For EuCu₂SiS₄, the bandgap is 2.36 eV. It takes 1.86 eV to lift an electron across the bandgap of TlGaSn₂Se₆. For SnTe(PbSe)₄, E_g = 0.14 eV. It takes around 1.42 eV to lift an electron across the bandgap of Ag₂BaSnSe₄. CuAlSe₂ is a semiconductor. Its bandgap is 2.67 eV. The accepted value for the bandgap of Ba₃Ta₂Se₉ is approximately 1.6 eV. Ag₃AuSe₂'s bandgap is about 0.9 eV. CuSe₂ has a bandgap of 0 eV. It is a metal. Consider Na0.2K0.8AsSe2, which has a bandgap of approximately 2.07 eV. Another example is PbBi₂Se₄, with a bandgap of approximately 0.32 eV.